Table 1. Bandgap of some solids
Material	E_g (eV)
SrTiN₂	1.63
MnAs₃H₄S₆N	2.08